Values from experiment

According to lab measurements, NaFeGe2O6 (C2/c, 295 K) has a unit cell of a = 10.008 Å, b = 8.948 Å, c = 5.523 Å.
According to lab measurements, RbMnBi (P4/nmm, powder, 4.2 K) has a unit cell of a = 4.785 Å.
In the laboratory, NiSi (Pmmn, powder) shows a unit cell of b = 3.274 Å.
In the laboratory, LaNiO3 (R-3c, powder, 295 K) shows a unit cell of a = 5.452 Å, c = 13.157 Å.
According to lab measurements, BaFe2Se4 (I4/m, powder, 295 K) has a unit cell of a = 8.015 Å, c = 5.494 Å.
According to lab measurements, Tl2CrO4 (Pnma) has a unit cell of a = 7.91 Å, b = 5.91 Å, c = 10.727 Å, 17.91 Å³ per atom.
According to lab measurements, K3As11 (Pbcn) has a unit cell of a = 10.914 Å, b = 14.525 Å, c = 10.596 Å, 30.00 Å³ per atom.
According to lab measurements, Ru0.5Au0.5 (Fm-3m, nanostructure, 303 K) has a unit cell of a = 3.96 Å.